Table 5. Band-gap energy of some solids
Material	$E_g$ (eV)
Ba1.812H2.618Br	3.1
GdBrH₂	2.66